As₄U₃ is a metallic conductor, and has no band gap. Uranium digermanide (UGe₂) is metallic, so its band gap is 0 eV. Uranium diarsenide has no band gap: it is a metal. Triuranium disilicide is metallic, so its band gap is 0 eV. UPd₂Al₃ is a metallic conductor, and has no band gap. For UGa₃, the band gap is zero. USn₃ has a band gap of 0 eV. It is a metal. UPb₃ is metallic, so its band gap is 0 eV. UAsS is a metallic conductor, and has no band gap. UAsTe has no band gap: it is a metal.